Measurements on Gd2O3 (C2/m, polycrystal, elastic) yield a Debye temperature of 362 K.